Sr2FeNbO6 is a semiconductor with a forbidden gap of around 2.06 eV. For Nb2GeC, the forbidden gap is zero. The forbidden gap of LiNbO3 is about 4.0 eV. Nb3Pb is a metallic conductor, and has no forbidden gap. Nb3Be2 has no forbidden gap: it is a metal. NbBr5's forbidden gap is around 2.0 eV. Nb0.1Ti0.9 has no forbidden gap: it is a metal. MgNb2O6's forbidden gap is approximately 4.2 eV. NbO is metallic, so its forbidden gap is 0 eV. LiBi4Nb3O14 possesses a forbidden gap of 3.0 eV.